Hf2Ge
Bandgap: 0 eV

hafnium triselenide (HfSe3)
Bandgap: 1.02 eV

HfS1.36Se0.64
Bandgap: 1.66 eV

HfS0.4Se1.6
Bandgap: 1.35 eV

mercury selenogallate
Bandgap: 1.95 eV

K2Hg3Sn2S8
Bandgap: 2.4 eV